| Compound | E_g (eV) |
|---|---|
| CdCr2S4 | 1.6 |
| Y3GaS6 | 2.88 |
| GeS0.15Se0.85 | 1.21 |
| Cu2S (chalcocite) | 1.2 |
| PbGeS3 | 2.57 |
| Li2SnS3 | 2.38 |
| Ba3FeS4Cl | 1.65 |
| Li2ZnSiS4 | 3.9 |
| RbEuAsS3 | 2.0 |
| Tl3PS4 | 2.2 |